Measured properties

Hf0.88Y0.12O1.94 (Pca21, doped, polar orthorhombic (o-FE, Pbc2_1 setting), Pbc2_1 setting, 300 K) | lab-measured | unit cell a = 5.154 Å, b = 5.102 Å, c = 5.104 Å
Co3.88Fe0.12Nb2O9 (P-3c1, doped, corundum-type trigonal, 300 K) | lab-measured | unit cell a = 5.17 Å, c = 14.131 Å
Cu3P4H8N2O12F4 (P21/c, 120 K) | lab-measured | unit cell 10.22 Å³ per atom
Tm2S3 (R-3c) | lab-measured | unit cell a = 6.768 Å, c = 18.236 Å, 24.11 Å³ per atom
NiBr2 (R-3m) | lab-measured | unit cell a = 3.708 Å, c = 18.3 Å, 24.21 Å³ per atom
AsI2F6 (C2/m) | lab-measured | unit cell 19.58 Å³ per atom
CaSi2(BO4)2 (Pnma, powder, 298 K) | lab-measured | unit cell c = 8.764 Å
Gd2O3 (Ia-3, 300 K) | lab-measured | unit cell a = 10.815 Å
Sc0.49Al0.51N (Fm-3m) | lab-measured | unit cell a = 4.3 Å
Nd2Be2SiO7 (P-421m) | lab-measured | unit cell a = 7.47 Å, c = 4.864 Å, 11.31 Å³ per atom
BaMo3O10 (P21, powder, monoclinic, 300 K) | lab-measured | unit cell a = 14.696 Å, b = 7.568 Å, c = 6.965 Å
Re3W (P63/mmc, 295 K) | lab-measured | unit cell a = 2.77 Å, c = 4.521 Å
C4H9NO2S (P-1, 295 K) | lab-measured | unit cell a = 5.195 Å, b = 5.504 Å, c = 11.427 Å
Dy2CdS4 (Fd-3m) | lab-measured | unit cell a = 11.26 Å
CaRu2P2 (I4/mmm, powder) | lab-measured | unit cell a = 4.044 Å, c = 9.834 Å
Fe2.01Mn0.03Mo2.98O8 (P63mc) | lab-measured | unit cell a = 5.782 Å, c = 10.053 Å
FeH12C4NCl4 (Pbcm, 260 K) | lab-measured | unit cell a = 6.483 Å, b = 13.136 Å, c = 14.016 Å, 13.56 Å³ per atom
Re0.54Ru0.46 (P63/mmc) | lab-measured | unit cell a = 2.737 Å, c = 4.361 Å
Sr3PbO (Pm-3m, cubic antiperovskite) | lab-measured | unit cell a = 5.151 Å
RbC3O3 (C2/m, 223 K) | lab-measured | unit cell 13.95 Å³ per atom
Rb2LiNbS4 (P-1) | lab-measured | unit cell 27.91 Å³ per atom
MnTe (Fm-3m) | lab-measured | unit cell a = 5.98 Å, 26.73 Å³ per atom
Mo4O11 (Pnma) | lab-measured | unit cell a = 24.49 Å, b = 5.457 Å, c = 6.752 Å, 15.04 Å³ per atom
CaH4C2S2N2O2 (Pnma) | lab-measured | unit cell a = 12.801 Å, b = 7.903 Å, c = 7.269 Å, 14.14 Å³ per atom
NdSb0.8Te1.2 (P4/nmm) | lab-measured | unit cell c = 9.36 Å
K2PdBr3.06Cl0.94 (P4/mmm, 290 K) | lab-measured | unit cell a = 7.34 Å, c = 4.275 Å
Co0.4Zn0.6Fe2O4 (Fd-3m) | lab-measured | unit cell a = 8.422 Å
C6Al2Cl10N2S4 (P-1, 293 K) | lab-measured | unit cell a = 7.202 Å, b = 7.229 Å, c = 11.284 Å
BaThO3 (Pm-3m) | lab-measured | unit cell a = 4.48 Å, 17.98 Å³ per atom
KBiS2 (Fm-3m) | lab-measured | unit cell a = 6.04 Å
La0.99Bi0.01VO4 (P21/c) | lab-measured | unit cell b = 7.278 Å
CsPbCl3 (Pm-3m) | lab-measured | unit cell a = 5.605 Å, 35.22 Å³ per atom